compound, source, linear thermal expansion coefficient [10⁻⁶/K]
"CdTe (F-43m, 300 K)", measured, 4.7
"ZrB2 (P6/mmm, polycrystal, along c, 298 to 1023 K)", measured, 6.78
"MnO (Fm-3m, 293 K)", measured, 11.4
"BaWO4 (I41/a, along c, 303.15 to 1423.15 K)", measured, 35.11
"As (R-3m, powder, along c, 301 to 473 K)", measured, 44.3
"CoSO4(H2O) (C2/c, monoclinic kieserite type (alpha), 293 K)", measured, 11.1
"MgWO4 (P2/c, powder, along b, 303 to 873 K)", measured, 8.26
"NdPO4 (P21/c, polycrystal, 293 to 1273 K)", measured, 9.8